Laboratory data

V0.2Cr1.8S3 (R-3, 295 K) | experimental | unit cell a = 5.928 Å, c = 16.703 Å
Ta2Te2O9 (P21/c) | experimental | unit cell 14.55 Å³ per atom
PrGa3Cu (I4mm, 293 K) | experimental | unit cell a = 4.209 Å, c = 10.489 Å, 18.58 Å³ per atom
CaVSi4H8O15 (Pnma) | experimental | unit cell a = 9.597 Å, b = 13.685 Å, c = 9.752 Å, 11.04 Å³ per atom
ReO3 (Pm-3m, cubic ReO3 type) | experimental | unit cell a = 3.748 Å
YbS (Fm-3m, polycrystal, 300 K) | experimental | unit cell a = 5.699 Å
La5S4NO2 (C2/m) | experimental | unit cell a = 15.711 Å, b = 4.097 Å, c = 16.81 Å
C13H5FN2S (P-1, 298 K) | experimental | unit cell 11.63 Å³ per atom
BaAl2Si2O8 (P21/c) | experimental | unit cell 14.35 Å³ per atom
Ba3CoSb2O9 (P63/mmc, 6-layer polytype, powder, 10 K) | experimental | unit cell a = 5.841 Å, c = 14.428 Å
LaFeO3 (Pnma, powder, orthorhombic perovskite, Pnma setting, 300 K) | experimental | unit cell a = 5.566 Å, b = 7.854 Å, c = 5.555 Å
DyMg2 (P63/mmc) | experimental | unit cell a = 6.02 Å, c = 9.76 Å, 25.53 Å³ per atom
Ba2La2Co(TeO6)2 (R-3, powder, 5 K) | experimental | unit cell c = 27.517 Å
C6H12O3N2 (P-1) | experimental | unit cell 8.55 Å³ per atom
InSb (F-43m) | experimental | unit cell a = 6.47 Å, 33.85 Å³ per atom
La3In (Pm-3m) | experimental | unit cell a = 5.085 Å, 32.88 Å³ per atom
K2IrBr6 (Fm-3m, powder, 270 K) | experimental | unit cell a = 10.293 Å
HoGa3 (P63/mmc) | experimental | unit cell a = 6.084 Å, c = 14.061 Å, 18.78 Å³ per atom
KVTeO5 (P21/c, 293 K) | experimental | unit cell 15.41 Å³ per atom
HoCrO4 (I41/a, powder) | experimental | unit cell a = 5.002 Å, c = 11.266 Å
NbPb2Se2ClO8 (P21, 293 K) | experimental | unit cell 16.40 Å³ per atom
H5As3O10 (P-1) | experimental | unit cell a = 7.27 Å, b = 5.7 Å, c = 4.67 Å
Rb2TcF6 (P-3m1, 200 K) | experimental | unit cell a = 5.949 Å, c = 4.759 Å, 16.21 Å³ per atom
C3H3O2NS2 (P21/c, 293 K) | experimental | unit cell 12.61 Å³ per atom